In4Te3
Band gap: 0.48 eV

InAs
Band gap: 0.36 eV

In2Te3
Band gap: 1.0 eV

Ce3In
Band gap: 0 eV

Ga1.04In0.96P2
Band gap: 1.9 eV

CuIn5Se8
Band gap: 1.32 eV

Ti2In5
Band gap: 0 eV

Ga0.4In1.6Se3
Band gap: 2.04 eV

In8S2.82Te12.18
Band gap: 1.12 eV

In0.82Ga0.18As
Band gap: 0.54 eV